The band gap is 0 eV for ZrB, 0 eV for Li2Pt3B, 0 eV for YPt2B2C, 0.2 eV for YCrB4, 6.2 eV for BaB2O4 and 1.82 eV for BAs.